Laboratory data

- Mg0.999Tm0.001MoO4 (C2/m, 295 K): thermal conductivity (measured) 2.64 W/(m K)